BaTa2O6 has a bandgap of approximately 4.1 eV.

Another example is YTaN2O, with a bandgap of about 2.1 eV.